EuCu5 is a metal ($E_g$ = 0 eV).

How wide is the bandgap in Cu2CdGeSe4? It's 1.2 eV.

EuCu2SiS4 is known to have a bandgap of about 2.36 eV.

Cu3SbSe3 is a semiconductor. Its bandgap is around 0.95 eV.

Consider Cu3SbSe4, which has a bandgap of 0.31 eV.

EuCu3Fe4O12 is a narrow-gap material. Its bandgap is 0.12 eV.